Cu₃LiSn₂O₆'s bandgap is approximately 2.2 eV.

How wide is the bandgap in Cs₂Sb₂Sn₃S₁₀? It's 2.34 eV.